Table 8. Energy gap of some solids
Material	$E_g$ (eV)
CuPbAsS3	1.33
KCuCe2S6	1.8
Hg3AsS4Br	2.43
SnS2	2.2
CsGaS3	2.78
RbSnAsS5	2.07